The forbidden gap is 5.06 eV for NaH4C3N3O4 and 0 eV for Lu2C3.